Some typical values of the forbidden gap are 0 eV for Cd3Mg, 1.72 eV for MnCd4Te5, 2.6 eV for CdLa2S4, 0.23 eV for Cd3As1.32P0.68, 2.49 eV for Zn0.83Cd0.17Se and 6.4 eV for CdCl2.